What is the energy gap of SrPt₂Bi₂? It has none, as it is a metal. The accepted value for the energy gap of SrTmCuS₃ is about 2.57 eV. For Sr1.31Pb0.69GeSe4, the energy gap is 1.65 eV. The valence and conduction bands of SrGeOSe₂ are separated by 3.16 eV.